Experimental results

FePd3 (Pm-3m): Magnetic moment per four-atom formula of L12-ordered (Pm-3m) FePd3, the unchanged phase; the chemically disordered fcc phase (A1, Fm-3m) has 1.004 muB per average atom in the same table | experimental | value 4.36 muB per FePd3